Bandgap
- LaGaS2O: 3.0 eV
- CsPbCO3F: 4.15 eV
- SrGeO3 (Pm-3m): 2.7 eV
- BiO2: 2.0 eV
- Gd2FeSbO7: 2.15 eV
- BaPd(SeO3)2: 2.15 eV